LiIn(IO3)4 is a wide-gap material. Its gap is 4.27 eV.

The gap of Mg3(VO4)2 is about 3.85 eV.

Ba2WO5 and magnesia have gaps of 3.9 and 7.8 eV, respectively.